What is the band gap of Mn3P? It has none, as it is a metal.

GdMnO3 has a 1.2 eV band gap.